Some typical values of the band gap are 0.5 eV for tricesium bismuthide (Cs3Bi), 3.1 eV for cesium vanadium trioxide (CsVO3), 2.67 eV for Cs3Bi2Br6.75Cl2.25 and 3.35 eV for Cs2KBiCl6.